Table 9. Band-gap energy of some solids
Material	$E_g$ (eV)
UPtGa5	0
Ba4Ga4SnSe12	2.16